Table 6. Band gap of some solids
Material	$E_g$ (eV)
Nb4AlC3	0
C2RhU2	0
Al4SiC4	2.5
Ta4AlC3	0
Ti2InC	0
LaPd2B2C	0
CeC2	0
SiC (α)	3.0
Nb6C5	0
C18H14N2O2S2	2.46